Table 4. Band-gap energy of some solids
Material	Eg (eV)
Ba3Sc0.5In1.5O5Cu2S2	2.09
LaGdCuO4	1.8
Cu3GdS3	1.62
KHfCuS3	1.7
cuprous azide	4.17
copper diphosphide	1.55
Hf3Co(CuS4)2	0.22
NaCu5S3	0.49
Rb2Gd4Cu4S9	1.94
InCuSeS	1.2